Sm4GaSbS9 is characterized by a band gap of approximately 2.23 eV.

The band gap in ReSeS amounts to 1.39 eV.

The conduction band of Gd2SO2 lies about 4.6 eV above its valence band.

K2Ag2Sn2S6 is a semiconductor. Its band gap is approximately 2.43 eV.

NbS3 (P21/m) is a narrow-gap material with a band gap of approximately 0.38 eV.

It takes around 0.9 eV to lift an electron across the band gap of Cr2S3.